compound	value (lab-measured) [A]
ZnS (F-43m, film): Se-Zn nearest-neighbour bond length (±0.01 Å) with 27% of the S in ZnS replaced by Se, against 2.45 Å in pure ZnSe	2.43
RuO2 (P42/mnm, powder): Mn-Ru distance between corner-sharing octahedra in rutile RuO2 with 41% of the Ru replaced by Mn; the matching Ru-Ru distance in undoped RuO2 is 3.548 A in the same work	3.512
Cu (Fm-3m, 21 K): Nearest-neighbour Zn-Cu bond length around Zn atoms in fcc brass with 35.3% Zn at 21 K, from a two-shell EXAFS fit that barely separates Zn-Cu from Zn-Zn pairs (2.606 A)	2.598
Sb2Te3 (R-3m, film): Cr-Te nearest-neighbour bond length (six Te neighbours) of Cr substituting on the Sb site in Sb1.68Cr0.32Te3	2.776
VTe2 (P-3m1): Distance along c by which Se atoms sit closer to the fully occupied V plane than Te atoms do (Te height minus Se height), in 1T V1.10Se0.42Te1.58, where 21% of the Te is replaced by Se and 0.10 excess V lies between the layers	0.33
Sn4Pd (Ccce, powder, (Ccca setting, 295 K): Shorter in-layer lattice constant c (Ccca setting with b the stacking axis) under a hydrostatic pressure of 44.5 GPa, not biaxial strain; it shrinks from 6.369 Å at 0.5 GPa	5.832
InN (P63mc, film): Mean Ga-N nearest-neighbour bond length with 89.5% of the In in InN replaced by Ga (uncertainty 0.02 A; the In-N bond of pure InN is 2.15 A)	1.94
LiNiO2 (R-3m, powder, 100 K): Length of the four short Ni-O bonds per octahedron in the average C2/m structure of LiNiO2 at 100 K, where the six equal bonds of R-3m (1.9694 A in an R-3m fit to the same data) split into four short and two long	1.9573
K2SnCl6 (Fm-3m, powder): Lattice constant a of the cubic Fm-3m parent phase of K2SnCl6, the reference for its tetragonal and monoclinic cells	9.99
In3S4 (Fd-3m, powder): Tetrahedral In-S bond length in the spinel Fe0.85In2.1S4, with Fe on the octahedral sites only; unchanged within error from the 2.46 Å of Fe-free In2.67S4	2.457
CdAs2 (I4122): Cd-P bond length when all the As of CdAs2 is replaced by P (x = 1) with the I4122 CdAs2 structure kept (alpha'-CdP2)	2.6102
Si2Mo (I4/mmm, powder): Hexagonal lattice constant a of MoSi2 when it takes the metastable C40 (P6222) structure instead of the tetragonal MoSi2 type (the value itself, not a difference)	4.6016
BiI (C2/m, 135 K): Lattice constant a of alpha-Bi4I4 (C2/m, double-layer stacking) at 135 K; the same crystal as beta-Bi4I4 (C2/m, single-layer stacking) at 302 K has 14.3592 A, 0.185 A longer, thermal expansion included	14.175
Sb2Se3 (Pnma): Shortest Sb(2)-X bond (X = S, Se) of the square pyramid at the sulfur end of the Sb2Se3-Sb2S3 series; it shortens continuously from 2.59 angstroms at the selenium end as S replaces Se	2.45
VSe2 (P-3m1, powder, 295 K): Lattice constant c at room temperature of bulk 1T-VSe2 in its paramagnetic state (the same sample showed no clear magnetic order at the lowest temperatures measured)	6.1014
Ce (Fm-3m): Lattice constant b of monoclinic alpha''-Ce at 56 kbar, in the two-atom body-centred (I2/m) cell, not the later four-atom C2/m cell	3.17